Laboratory data

| formula | unit cell, measured |
|---|---|
| YbFe2Zn20 (Fd-3m, powder, cubic CeCr2Al20-type, 300 K) | a = 14.04 Å |
| BaEuFeCuO5 (P4/mmm) | a = 3.9 Å, c = 7.7 Å |
| MoPbO4 (I41/a) | a = 5.43 Å, c = 12.11 Å, 14.9 Å³ per atom |
| KNbO3 (Amm2) | a = 3.97 Å, b = 5.7 Å, c = 5.72 Å, 12.9 Å³ per atom |
| Ti1.0755Al1.8957Ge0.0288 (I41/amd) | a = 3.97 Å, c = 24.32 Å |
| SmFe10Mo2 (I4/mmm) | a = 8.57 Å, c = 4.79 Å |
| KTaF6 (P-4c2) | a = 5.2 Å, c = 10.05 Å |
| LaRu2 (Fd-3m) | a = 7.7 Å, 19.0 Å³ per atom |
| LaTe (Fm-3m) | a = 6.42 Å, 33.1 Å³ per atom |
| Sr3Li4(GeN3)2 (C2/m) | a = 6.14 Å, b = 10.02 Å, c = 6.31 Å |
| Gd0.7Bi0.3FeO3 (Pnma) | c = 5.37 Å |
| K3HSe2O8 (C2/c) | 15.5 Å³ per atom |
| Cs2HgBr4 (P21/c, 213 K) | 40.0 Å³ per atom |
| LuCuS2 (Pnma) | a = 13.15 Å, b = 3.91 Å, c = 6.24 Å, 20.1 Å³ per atom |
| Y3Al5O12 (Ia-3d) | a = 12.01 Å, 10.8 Å³ per atom |
| Na4Cs6Tl13 (Im-3) | a = 11.83 Å |
| Sc2Se3O9 (P63/m) | a = 8.14 Å, c = 7.65 Å, 15.7 Å³ per atom |
| PrGaCo (Pnma) | a = 6.76 Å, b = 4.6 Å, c = 7.41 Å, 19.2 Å³ per atom |
| SrHfS3 (Pnma) | a = 7.05 Å, b = 9.72 Å, c = 6.72 Å |
| C14H20MnN2O10 (P-1, 295 K) | 9.4 Å³ per atom |
| FeTiO3 (R3c, powder, LiNbO3-type, hexagonal setting) | a = 5.12 Å, c = 13.75 Å |
| La2MnFeO6 (Pnma) | a = 5.51 Å, b = 7.81 Å, c = 5.54 Å |
| CsGaSe3 (P21/c, powder, 293 K) | b = 12.99 Å |
| C6H10O4NF (P-1, 120 K) | 9.1 Å³ per atom |